Experimental results

Zr(Fe2Si)2 (P42/mnm, polycrystal): Lowest nominal Ge fraction x in ZrFe4(Si1-xGex)2 at which synthesis (arc melting, annealing at 1150 degC) gave phase separation; the solid solution still formed at nominal x = 0.4 (0.46 by EDX) | measured | value 0.5 Ge fraction x of the Si sites